tantalum hemicarbide (Ta₂C)
Band gap: 0 eV

SrCaTa₂(NO₂)₂
Band gap: 2.35 eV

Nb0.78Ta0.22CuO3
Band gap: 1.97 eV

K₇TaAs₄
Band gap: 1.8 eV

K₂SrTa₂O₇
Band gap: 3.8 eV

KTaN₂
Band gap: 2.5 eV

Ta₃Au
Band gap: 0 eV

tantalum monoboride
Band gap: 0 eV

tantalum heminitride
Band gap: 0 eV

zinc tantalate (ZnTa₂O₆)
Band gap: 4.36 eV